Experimental results

When Ba3MgTa2O9 (P-3m1) is measured, the unit cell is a = 5.774 Å, c = 7.094 Å, 13.65 Å³ per atom. Researchers measured PrIn2Pd (I4mm) and found that its unit cell is a = 13.977 Å, c = 9.255 Å, 22.60 Å³ per atom. Researchers measured S (P2/c) and found that its unit cell is 26.21 Å³ per atom. When Hg4CdGa2Te8 (F-43m) is measured, the unit cell is a = 12.479 Å. Researchers measured SbIO2F8 (P21/c) and found that its unit cell is 14.60 Å³ per atom. When Zr6BI12 (R-3) is measured, the unit cell is a = 14.534 Å, c = 9.986 Å, 32.05 Å³ per atom. When Na3ScF6 (P21/c) is measured, the unit cell is a = 5.602 Å. Researchers measured KS2NO4F2 (P21/c, 298 K) and found that its unit cell is 15.29 Å³ per atom. When YbGa7Au3 (R-3c) is measured, the unit cell is a = 8.109 Å, c = 21.055 Å, 18.17 Å³ per atom. When Rb2Sb4O11 (C2/m, 120 K) is measured, the unit cell is 15.59 Å³ per atom. When Hf (P63/mmc) is measured, the unit cell is a = 3.196 Å, c = 5.051 Å, 22.35 Å³ per atom. Researchers measured LiI (P63mc, film) and found that its unit cell is a = 4.514 Å, c = 7.311 Å. When Cr3Si (Pm-3n) is measured, the unit cell is a = 4.555 Å, 11.81 Å³ per atom. When CoMnGa2 (Fm-3m) is measured, the unit cell is a = 5.846 Å. When Be2BH3O5 (P3) is measured, the unit cell is a = 4.434 Å, c = 5.334 Å. When Rb2PdN2Cl2O4 (Cmce) is measured, the unit cell is a = 15.123 Å, b = 7.75 Å, c = 7.776 Å, 20.71 Å³ per atom. Researchers measured Cr2NiO4 (I41/amd) and found that its unit cell is a = 5.76 Å, c = 8.5 Å, 10.07 Å³ per atom. When SrV3O7 (Pmmn, 262 K) is measured, the unit cell is a = 5.296 Å, b = 10.532 Å, c = 5.306 Å, 13.45 Å³ per atom. When YbNi0.8Cu0.2Al (P-62m, 300 K) is measured, the unit cell is a = 6.982 Å, c = 3.786 Å. When CaS (Fm-3m, powder) is measured, the unit cell is a = 5.69 Å. Researchers measured LiFe(MoO4)2 (P-1, powder, 295 K) and found that its unit cell is a = 6.777 Å, b = 7.168 Å, c = 7.31 Å. When Ti4AlN3 (P63/mmc, powder) is measured, the unit cell is a = 2.988 Å. When BaTi0.99Ru0.01O3 (Amm2, 295 K) is measured, the unit cell is a = 3.995 Å, b = 5.675 Å, c = 5.679 Å. When CrPt3 (Pm-3m) is measured, the unit cell is a = 3.873 Å, 14.52 Å³ per atom. Researchers measured AgZn0.706Sb0.294O2 (R-3m, 3-layer polytype) and found that its unit cell is a = 3.107 Å, c = 18.721 Å. When CeB5IO11 (P21/c, 100 K) is measured, the unit cell is 14.89 Å³ per atom. When Lu3Ge13Rh4 (Pm-3n) is measured, the unit cell is a = 8.882 Å, 17.52 Å³ per atom. When PtCCl2O (P42/m) is measured, the unit cell is a = 11.183 Å, c = 3.525 Å, 22.04 Å³ per atom. Researchers measured Ba2YNbO6 (Fm-3m, powder) and found that its unit cell is a = 8.441 Å. Researchers measured H2CN2 (Pna21, 200 K) and found that its unit cell is a = 13.731 Å, b = 4.955 Å, c = 18.029 Å, 10.22 Å³ per atom. Researchers measured DyMn6Ge6 (P6/mmm) and found that its unit cell is a = 5.228 Å, c = 8.163 Å. Researchers measured Ba2PrSbO6 (Fm-3m, powder, 295 K) and found that its unit cell is a = 8.604 Å.